Dy2O3 is known to have a band gap of approximately 5.0 eV.

C8H22N2OBi2I8 is characterized by a band gap of approximately 1.91 eV.

SmZnAsO exhibits a band gap of about 1.9 eV.

SrCrO4 has a 2.44 eV band gap.

Going from Co2O3 to Pr3WO6Cl3, the band gap rises from 1.8 eV to 3.34 eV.